PbFe2Te4 exhibits a bandgap of about 0.55 eV.

Fe0.17ZrSe2 (E_g = 0.43 eV) is a narrow-gap material.

The valence and conduction bands of Ba2FeBiS5 are separated by 1.28 eV.

The bandgap of Fe2B is 0 eV, as it is metallic.

What is the bandgap of K0.8Fe1.6Se2? It is 0.5 eV.

PtFe is metallic, so its bandgap is 0 eV.

The valence and conduction bands of BaZr0.92Fe0.08O3 are separated by approximately 3.2 eV.

FeSb2Te possesses a bandgap of 0.27 eV.

FePSe3 (E_g = 1.3 eV) is a semiconductor.

The bandgap of Lu(FeGe)2 is 0 eV, as it is metallic.